Table 6. Band gap of some solids
Material	$E_g$ (eV)
Gd2S3	2.55
Li2In2GeS6	3.45
BaGa2GeS6	3.26
LiEuAsS3	2.0